For PuPt₃, the band gap is zero. Cs₂PtCl₆ possesses a band gap of about 2.16 eV. Zr₅Pt₃ is metallic, so its band gap is 0 eV. SrPt₂Bi₂ is a metallic conductor, and has no band gap. Cs₂PtBr₆ exhibits a band gap of about 1.88 eV. V₃Pt is metallic, so its band gap is 0 eV.